Values from experiment

## Sr4Cl6O (P63mc): Photon energy of the blue emission band of Pb2+ dopant ions in Sr4OCl6, classed by the source as charge-transfer luminescence; an absolute emission energy, not a shift; Pb amount not stated
Measured results
value: 2.88 eV

## GaP (F-43m): Activation energy for thermal excitation from the valence band up to the shallower of two deep levels caused by dilute Cu doping of GaP (the Cu centre's lattice site is not identified)
Measured results
value: 0.54 eV